What is the band gap of Fe1.4Ga0.6O3? It is 2.46 eV. Another example is cadmium iron oxide, with a band gap of 2.3 eV. Tm2Fe3Si5 is a metallic conductor, and has no band gap. Iron diarsenide (FeAs2) exhibits a band gap of 0.2 eV.